Dy4O4Se3 is a semiconductor. Its band gap is 1.32 eV. The valence and conduction bands of Bi0.6Dy0.4VO4 are separated by 2.62 eV. The accepted value for the band gap of Lu0.5Dy0.5VO4 is 3.64 eV. The band gap of Dy2Mo2O7 is 0.17 eV. The band gap of CsDyZnS3 is about 3.84 eV. CsCdDySe3 is a semiconductor with a band gap of about 2.57 eV. DyCrO3 possesses a band gap of around 3.28 eV. The band gap in Dy4Ti(SeO)4 amounts to 0.31 eV. For Cu3PS3Se, the band gap is 2.06 eV. Cu2EuGeS4 possesses a band gap of around 2.32 eV.